The band-gap energy is 4.13 eV for mercuric sulfate (HgSO4), 0 eV for BaHg, 1.93 eV for Hg3Te2I2, 0 eV for Hg3NbF6, 0 eV for InHg and 1.96 eV for Cs2HgSn3Se8.